The forbidden gap of NiC₂(SN)₂ (2.5 eV) is narrower than that of K₂Au₄CdS₄ (2.79 eV).